| Material | Gap (eV) |
|---|---|
| Sr3Al2O6 | 6.3 |
| FeGa2.634Al0.366 | 0.4 |
| URuAl | 0 |
| AlSnBO4 | 3.73 |